For Na3C3N3O3, the bandgap is approximately 5.06 eV. The bandgap of cesium sodium bismuth chloride (Cs2NaBiCl6) is 3.42 eV.